Table 1. Band gap of some solids
Material	Eg (eV)
Sr₂CuO₃	1.5
Cu₂Se	1.2
SrScCuS₃	2.24
RbCu₂VS₄	1.45